C2CoTh is a metal, with no band gap. For UCoGe, the band gap is zero.